Bi0.6Sb1.4Te3
Band gap: 0.18 eV

TlSbP2S6
Band gap: 2.34 eV